Another example is SrO, with a band gap of 5.8 eV.

CsVO₃ possesses a band gap of 3.1 eV.